Reported measurements

As measured, Cu2FeSnS4 (P-4) is found to have a unit cell of a = 5.43 Å, c = 5.41 Å.